Table 7. Gap of some solids
Material	Eg (eV)
Hg3S2Cl2	2.56
Hg3Te2Br2	2.7
BaHgSe2	1.56
Li2HgSnSe4	1.93
Hg	0
Cd0.2595Hg0.7405Te	0.16
HgIn2Se4	1.45
Hg(CNO)2	4.4
Cs2HgSe2	2.9
Hg0.316Cd0.684Se	1.03